Reported measurements

In the laboratory, Au3Pt2 (Fm-3m) shows a unit cell of a = 4.01 Å.
According to lab measurements, K2NaInP2 (Ibam) has a unit cell of a = 6.65 Å, b = 14.9 Å, c = 6.63 Å, 27.3 Å³ per atom.
In the laboratory, C3HO5N5 (P21/c, 150 K) shows a unit cell of 11.8 Å³ per atom.
According to lab measurements, HfC8Cl4O2 (P212121) has a unit cell of a = 7.91 Å, b = 12.81 Å, c = 14.36 Å, 24.3 Å³ per atom.
According to lab measurements, Zn0.927Mg0.073O (P63mc) has a unit cell of a = 3.25 Å, c = 5.2 Å.
In the laboratory, ZnP2 (P43212) shows a unit cell of a = 5.07 Å, c = 18.53 Å, 19.8 Å³ per atom.
In the laboratory, LaNbO4 (C2/c) shows a unit cell of c = 5.2 Å.
In the laboratory, BiH12C5NCl4O (C2/c, 298 K) shows a unit cell of 12.9 Å³ per atom.
According to lab measurements, SrCuO2 (P4/mmm, powder) has a unit cell of a = 3.93 Å, c = 3.43 Å.
In the laboratory, SiO2 (P42/mnm) shows a unit cell of a = 4.18 Å, c = 2.67 Å, 7.8 Å³ per atom.
In the laboratory, Mn5H8S3O16 (P21/m, 293 K) shows a unit cell of 10.9 Å³ per atom.
In the laboratory, Mg0.33Zn0.67O (P63mc) shows a unit cell of a = 3.27 Å.
According to lab measurements, C7H8Cl2O4 (C2, 100 K) has a unit cell of a = 14.25 Å, b = 8.98 Å, c = 9.71 Å.
In the laboratory, Y2Mo2O4.5N2.5 (Fd-3m) shows a unit cell of a = 10.34 Å.
In the laboratory, C14H24N2NiO15P4 (C2/c, 293 K) shows a unit cell of 9.6 Å³ per atom.
According to lab measurements, CeAg6N9O27 (R-3c, 293 K) has a unit cell of a = 16.4 Å, c = 14.57 Å, 13.2 Å³ per atom.
In the laboratory, Ba3Er2O5Cl2 (I4/mmm, 200 K) shows a unit cell of a = 4.39 Å, c = 24.64 Å.
According to lab measurements, ErCuTe2ClO6 (P21/c, 293 K) has a unit cell of 16.4 Å³ per atom.
According to lab measurements, C7H11ClN2OS (C2, 173 K) has a unit cell of 10.4 Å³ per atom.
According to lab measurements, V15Cr (Im-3m) has a unit cell of a = 3.02 Å.
According to lab measurements, NaZnSb (P4/nmm) has a unit cell of a = 4.44 Å, c = 7.49 Å, 24.6 Å³ per atom.
According to lab measurements, Mn2Cr0.6Fe0.4Ga (Pm-3m) has a unit cell of a = 2.96 Å.
In the laboratory, FeC2(SN)2 (C2/m, powder, 10 K) shows a unit cell of a = 10.63 Å, b = 3.74 Å, c = 6.17 Å.
According to lab measurements, EuIrGe3 (I4mm, powder, tetragonal BaNiSn3-type) has a unit cell of a = 4.43 Å, c = 10.04 Å.